Band gap
- CdGa2Se4: 2.43 eV
- Pb0.9Cd0.1I2: 2.4 eV
- Li2CdSiS4: 3.76 eV
- CdO: 0.84 eV
- Sr2CdTeO6: 3.8 eV
- Rb2Au2Cd2S4: 2.81 eV